The band gap is 2.2 eV for Sr₃Fe₂Cl₂O₅, 2.52 eV for Hg₄BiS₂Cl₅, 3.21 eV for Zn₂NCl, 1.55 eV for Cs₂FeAgCl₆, 4.39 eV for CuAlBr₃Cl, 4.01 eV for K₂SbF₂Cl₃, 3.9 eV for tin dichloride (SnCl₂), 3.5 eV for Hg₂Cl₂, 2.0 eV for Sr₂Cu(ClO)₂ and 2.4 eV for Cu(OH)Cl.